Table 4. Bandgap of some solids
Material	$E_g$ (eV)
TlSbSe2	0.82
EuRu4Sb12	0
LaAuSb2	0
Ce3Pt3Sb4	0.08